SrCu2Sb2 is a metal (E_g = 0 eV).

The conduction band of Sr1.3Pb0.7GeSe4 lies around 1.65 eV above its valence band.

K2SrTa2O7 is a wide-gap material. Its band gap is 3.8 eV.

Consider SrCu2O2, which has a band gap of 3.3 eV.

Consider Sr(SbO3)2, which has a band gap of 5.0 eV.

Consider Ba1.25Sr0.75ZnWO6, which has a band gap of 3.34 eV.